Table 6. Band gap of some solids
Material	Eg (eV)
Re6S8Br2	1.7
copper(I) bromide (CuBr)	2.99
Sb4Br2O5	3.4
Cs2SnGeBr6	1.9
H4Pb3C4Br4O4	3.71
CsSnBr2Cl	2.1